The gap is 4.27 eV for CsPb₂Cl₅ and 1.6 eV for Cs₃Sb.